For uranium dialuminide (UAl2), the forbidden gap is zero.

Mn2Al3 has a forbidden gap of 0 eV. It is a metal.

YAl2Si2 is metallic, so its forbidden gap is 0 eV.

CuAlBr3Cl (E_g = 4.39 eV) is a wide-gap material.

Going from aluminium antimonide to copper aluminium diselenide, the forbidden gap rises from 1.6 eV to 2.67 eV.

CdAlInS4 has a forbidden gap of 3.2 eV.

The valence and conduction bands of aluminum nitride are separated by about 6.2 eV.

The forbidden gap of AlNb2 is 0 eV, as it is metallic.

How wide is the forbidden gap in Ca5Al2Sb6? It's about 0.5 eV.